Cu0.68Ag0.3InTe2 (Eg = 0.9 eV) is a semiconductor.

La₂Ni₂In has a bandgap of 0 eV. It is a metal.

In8S2.82Te12.18 is known to have a bandgap of around 1.12 eV.

Take the bandgap of InCuSnS₄ to be around 1.52 eV.

The valence and conduction bands of PbIn₆Te₁₀ are separated by 1.08 eV.

Indium(III) hydroxide (In(OH)₃) is an insulator. Its bandgap is 5.15 eV.